| Material | $E_g$ (eV) |
|---|---|
| BaHf0.45Zr0.55S3 | 1.88 |
| HfO2 | 5.8 |